Experimental results

[measured] MnTlF3 (Pm-3m, 4.2 K): Magnetostriction constant λ100 = -4b1/[3(c11-c12)] of antiferromagnetic TlMnF3 at 4.2 K, from the shift of the antiferromagnetic resonance field with axial stress (b1 is the magnetoelastic constant that couples axial strain to the magnetic anisotropy). Negative means that the crystal shortens along the cube axis on which the spins lie, so compression along [001] favours spins along [001] and tension favours spins perpendicular to it: value = -3.2 1e-6 (dimensionless strain)